CsPbBr2.7Cl0.3
Band-gap energy: 2.36 eV

CuSe2Cl
Band-gap energy: 1.45 eV

CsPbBr0.6Cl2.4
Band-gap energy: 2.79 eV

La3Se4Cl
Band-gap energy: 1.75 eV

Rb2SnBr3Cl3
Band-gap energy: 3.14 eV

PbBiO2Cl
Band-gap energy: 2.55 eV